Li₂CO₃ has a band gap of about 7.5 eV. It takes approximately 5.1 eV to lift an electron across the band gap of C₄H₁₀N₂O₄. NiC₂(SN)₂ (E_g = 2.5 eV) is a semiconductor. For PrB₂Rh₂C, the band gap is zero. LuNiBC has no band gap: it is a metal. The valence and conduction bands of MnCN₂ are separated by 3.4 eV. CF0.5 is a semiconductor whose band gap is about 2.2 eV. The band gap of K₂Pb₃C₃O₉F₂ (4.32 eV) is narrower than that of C₆H₆ (8.0 eV). Cr₇C₃ is a metal (E_g = 0 eV).